For Nb₈Cu₂O₂₁, Eg = 1.65 eV. Take the forbidden gap of CuInGeSe₄ to be 1.26 eV. Another example is CuSbSe₂, with a forbidden gap of 1.1 eV. BaCuSF has a forbidden gap of 3.2 eV. EuErCuS₃ is a semiconductor. Its forbidden gap is 1.93 eV. It takes around 1.57 eV to lift an electron across the forbidden gap of Cu2GeS2.4Se0.6. CuPS₃ (Eg = 2.2 eV) is a semiconductor. CuBi₂O₄ has a 1.75 eV forbidden gap. Take the forbidden gap of Hf₃Fe(CuS₄)₂ to be approximately 0.22 eV. What is the forbidden gap of CeCu₂Si₂? It has none, as it is a metal.